Some typical values of the bandgap are 1.33 eV for Rb₂PtI₆ and 2.56 eV for Rb₂Sn₄S₉.